Cu2PHO5's energy gap is 3.2 eV. Consider Ba3GeO, which has an energy gap of 0.58 eV. VO2 has a 0.65 eV energy gap. Take the energy gap of CdTeO3 to be 3.9 eV. RuO2 is a metallic conductor, and has no energy gap. What is the energy gap of BiFeWO6? It is 2.35 eV.